NaCl (Fm-3m): Transverse electrostriction coefficient M12 of NaCl, defined as half the derivative of the static absolute permittivity along a cube axis with respect to uniaxial stress along a perpendicular cube axis. Negative means the permittivity across the stress falls under tension by measurement -> value -1030 pm^2/V^2